The valence and conduction bands of GaPO4 are separated by 7.1 eV.

What is the band gap of NdGaO3? It is 3.8 eV.